Some typical values of the band gap are 0 eV for Nb3B4, 0.28 eV for YMoB4, 7.52 eV for BaAlBO3F2, 0.35 eV for BaGa2Sb2, 3.1 eV for BaSnO3 and 0 eV for BaMo6Se8.